Bandgap
- UBe13: 0 eV
- U6Ni: 0 eV
- U: 0 eV
- URu2Al10: 0 eV